[measured] LiNiPO4 (Pnma, 295 K): elastic constant C55 = 70 GPa